Values from experiment

[measured] LiH2SNO3 (Pca21): unit cell = a = 16.253 Å, b = 5.053 Å, c = 8.247 Å, 10.58 Å³ per atom